Energy gap
- SrS: 4.1 eV
- Ni3Bi2S2: 0 eV